ThAl3 has an energy gap of 0 eV. It is a metal.

Zr4Al3 is a metal (Eg = 0 eV).

Yttrium aluminum garnet is characterized by an energy gap of 6.5 eV.

AgAl0.2Ga0.8O2 (Eg = 2.31 eV) is a semiconductor.

Zr3Al has no energy gap: it is a metal.

Copper aluminum sulfide is known to have an energy gap of 3.5 eV.

UAu2Al is a metal (Eg = 0 eV).

CaMg2AlN3 has a wider energy gap (3.54 eV) than Al0.28In1.72Se3 (2.0 eV).

Tb2Al3Si2 has no energy gap: it is a metal.